MnO
Band gap: 3.6 eV

RbNdTa2O7
Band gap: 4.54 eV

Sr2GeGa2S6O
Band gap: 3.15 eV

Ce2TeO2
Band gap: 2.1 eV